Reported measurements

As measured, Tl5Te3 (I4/mcm) is found to have a unit cell of a = 8.93 Å, c = 12.6 Å. CsMnP (P4/nmm, powder, 295 K) was studied experimentally, and its unit cell equals a = 4.3 Å. H7C5O4F (P21/c, 120 K) was studied experimentally, and its unit cell equals 9.0 Å³ per atom. C14H15N (P21/c, 293 K) was studied experimentally, and its unit cell equals 9.5 Å³ per atom. In0.94994Bi0.05006 (I4/mmm, 78 K) was studied experimentally, and its unit cell equals c = 5.04 Å. As measured, NaAl0.986Ga0.014Si (P4/nmm, 301 K) is found to have a unit cell of a = 4.12 Å, c = 7.36 Å. As measured, ReHC4O4 (P31) is found to have a unit cell of a = 14.97 Å, c = 7 Å, 15.1 Å³ per atom. C7H9FN3O3 (P-1, 100 K) was studied experimentally, and its unit cell equals 9.2 Å³ per atom. C10H9NO2 (P21, 294 K) was studied experimentally, and its unit cell equals 9.8 Å³ per atom. As measured, ErMnO3 (Pnma, powder, 3.6 K) is found to have a unit cell of b = 7.33 Å. LuAgGe (P-62m) was studied experimentally, and its unit cell equals a = 7.03 Å. As measured, TlH2C3Se (P-1, 298 K) is found to have a unit cell of 15.2 Å³ per atom. Ba2Gd2Si4O13 (C2/c, 293 K) was studied experimentally, and its unit cell equals 13.6 Å³ per atom. CuIr2S4 (Fd-3m, 295 K) was studied experimentally, and its unit cell equals a = 9.85 Å. Fe2.94Nd0.06O4 (Fd-3m, doped, cubic spinel, 300 K) was studied experimentally, and its unit cell equals a = 8.44 Å. As measured, Sr3In2As4 (Pnnm, 200 K) is found to have a unit cell of a = 6.94 Å, b = 16.68 Å, c = 4.43 Å. RbSr2Nb3O10 (P4/mmm) was studied experimentally, and its unit cell equals a = 3.89 Å, c = 15.27 Å, 14.5 Å³ per atom. Ba3BPS7 (Pnma, 298 K) was studied experimentally, and its unit cell equals a = 8.82 Å, b = 6.59 Å, c = 21.12 Å, 25.6 Å³ per atom. Cu0.159Ag0.841I (F-43m) was studied experimentally, and its unit cell equals a = 6.44 Å. BaSF (C2/m, 293 K) was studied experimentally, and its unit cell equals c = 7.39 Å. As measured, Sr3GaSb3 (P21/c) is found to have a unit cell of 33.6 Å³ per atom. HfAl1.12Cu0.88 (P63/mmc, 298 K) was studied experimentally, and its unit cell equals c = 16.76 Å. As measured, CsICl2 (R-3m) is found to have a unit cell of a = 6.33 Å, c = 12.21 Å, 35.3 Å³ per atom. C17H13F3O5S (P-1, 273 K) was studied experimentally, and its unit cell equals 10.9 Å³ per atom. As measured, Pt0.95Fe0.05 (Fm-3m) is found to have a unit cell of a = 3.91 Å. Mn4N (Pm-3m, powder) was studied experimentally, and its unit cell equals a = 3.87 Å. Sr3SiO (Pnma) was studied experimentally, and its unit cell equals a = 7.12 Å, b = 10.07 Å, c = 7.12 Å, 25.5 Å³ per atom. As measured, PrFePO (P4/nmm, powder) is found to have a unit cell of a = 3.91 Å, c = 8.35 Å. CeAu5Cd (I4/mmm) was studied experimentally, and its unit cell equals a = 7.14 Å, c = 5.46 Å. In2CuO4 (I4/mmm) was studied experimentally, and its unit cell equals a = 3.96 Å, c = 12.08 Å, 13.5 Å³ per atom. KYb(MoO4)2 (Pbcn, orthorhombic layered, Pbcn setting, 273 K) was studied experimentally, and its unit cell equals a = 5.04 Å, c = 7.87 Å. As measured, Ti2.944Al0.996Si0.06 (P63/mmc) is found to have a unit cell of a = 5.79 Å, c = 4.64 Å.